Consider C14H14N2O2, which has a band gap of 2.5 eV. MgSnN2 is known to have a band gap of about 2.3 eV. E_g(InN) = 0.7 eV. E_g(ZnGeN2) = 3.3 eV. For La3Ni2B2N3, the band gap is zero. Take the band gap of Ti3N4 to be around 0.93 eV.